By experiment, one obtains for BiFeO3 (R3c, powder) a bulk modulus of 100 GPa.
By experiment, one obtains for Zn2V2O7 (C2/c, powder) a bulk modulus of 58 GPa.